The valence and conduction bands of Hg3AsS4Br are separated by about 2.43 eV.

Cd0.2945Hg0.7055Te exhibits a band gap of 0.22 eV.

HgSn is a metal ($E_g$ = 0 eV).

Tl2Hg3Se4 is a semiconductor. Its band gap is 1.57 eV.

Hg3Mg5 is a metal, with no band gap.

The band gap of K2Hg6S7 is 1.51 eV.